It takes 3.8 eV to lift an electron across the forbidden gap of Na2SrGeS4.

Sr2SnSe3F2 has a 2.24 eV forbidden gap.

SrGa2S4 exhibits a forbidden gap of 4.4 eV.

What is the forbidden gap of Sr18Ge9O5S31? It is approximately 3.61 eV.

Sr2GeSe4 exhibits a forbidden gap of 2.0 eV.

Take the forbidden gap of SrSn0.8Al0.2O3 to be 4.0 eV.